Experimental results

- BaN2 (C2/c, powder, 298 K): unit cell (measured) a = 7.161 Å, b = 4.378 Å, c = 7.219 Å
- ErP4HO12 (P21/c): unit cell (measured) 12.63 Å³ per atom
- TbPO4 (I41/amd): unit cell (measured) a = 6.942 Å, c = 6.064 Å, 12.18 Å³ per atom
- CoCr1.9Zr0.1O4 (Fd-3m, doped, cubic spinel): unit cell (measured) a = 8.318 Å
- C9H11NO5 (P212121, 120 K): unit cell (measured) a = 3.747 Å, b = 11.511 Å, c = 21.979 Å
- LiFeP (P4/nmm, powder, tetragonal 111-type, 300 K): unit cell (measured) a = 3.698 Å
- LiZnAs (F-43m, powder): unit cell (measured) a = 5.94 Å
- ErCuZnAs2 (P-3m1): unit cell (measured) a = 4.085 Å, c = 6.661 Å